For KZrCuSe₃, the gap is 0.9 eV. The gap of K₂Cd₃Te₄ is approximately 2.26 eV. KCu₄S₃ is a metal, with no gap. CaKFe₄As₄ has a gap of 0 eV. It is a metal. KHgSb (E_g = 0.2 eV) is a narrow-gap material. KGaSnS₄ is a semiconductor. Its gap is 2.1 eV. How wide is the gap in K₂Zn₃Se₄? It's approximately 3.0 eV. K₃GeS₃(OH)(H₂O) is a wide-gap material with a gap of 3.7 eV. Potassium calcium fluoride exhibits a gap of about 10.86 eV. KTaN₂'s gap is around 2.5 eV.